Table 8. Bandgap of some solids
Material	Eg (eV)
UPt	0
Y3Pt4Ge13	0
UPtGa5	0
BaPt2Sb2	0